Values from experiment

## BaAu2O4 (I41/a)
Measured results
unit cell: c = 10.251 Å

## K2ReI6 (Pc, 295 K)
Measured results
unit cell: 38.75 Å³ per atom

## In1.951Cd0.049O3 (Ia-3)
Measured results
unit cell: a = 10.12 Å

## Co2SnO4 (Fd-3m)
Measured results
unit cell: a = 8.66 Å

## C6H7N5 (P21/c, 100 K)
Measured results
unit cell: 9.08 Å³ per atom

## TlTe3Mo3 (P63/m)
Measured results
unit cell: a = 9.428 Å, c = 4.583 Å, 25.20 Å³ per atom

## RbSrCO3F (P-6m2, 293 K)
Measured results
unit cell: a = 5.3 Å, c = 4.79 Å, 16.65 Å³ per atom

## SrP2H4O4 (C2/c, 293 K)
Measured results
unit cell: 12.49 Å³ per atom

## CoGe (P213, film)
Measured results
unit cell: a = 4.63 Å

## CH2 (P21/c, 150 K)
Measured results
unit cell: 7.93 Å³ per atom

## NiTeO4 (P21/c, powder)
Measured results
unit cell: b = 4.647 Å

## Cs3Cr2Br9 (P63/mmc)
Measured results
unit cell: a = 7.508 Å, c = 18.7 Å, 32.60 Å³ per atom

## YbNi0.2Cu0.8Al (P-62m, hexagonal ZrNiAl type, 300 K)
Measured results
unit cell: a = 6.914 Å, c = 3.988 Å

## Sr2Bi (I4/mmm)
Measured results
unit cell: a = 5.01 Å, c = 17.68 Å, 36.98 Å³ per atom

## NaIO3 (Cmmm)
Measured results
unit cell: a = 5.75 Å, b = 6.37 Å, c = 4.05 Å, 14.83 Å³ per atom

## Mn3Cu0.85Co0.15N0.93 (Pm-3m, 295 K)
Measured results
unit cell: a = 3.901 Å